sodium vanadium trioxide (NaVO3)
Band gap: 3.1 eV

K2Na2Sn3S8
Band gap: 2.38 eV

NaZrCuSe3
Band gap: 1.0 eV

Na6CdS4
Band gap: 2.92 eV

Pb3Na
Band gap: 0 eV

Na8Pb2(Ge2S6)2
Band gap: 2.43 eV

sodium thiophosphate (Na3PS4)
Band gap: 4.05 eV

Na2Te3Mo3O16
Band gap: 2.95 eV

Na3C3N3O3
Band gap: 5.06 eV

sodium niobate (NaNbO3)
Band gap: 3.4 eV